Table 9. Forbidden gap of some solids
Material	E_g (eV)
Cs4Cd(BiCl6)2	3.2
NbCl5	2.7
AgCl	3.2
NaBi3O4Cl2	3.04
Cd3PCl3	2.7
Na3Sn2ClF6	3.88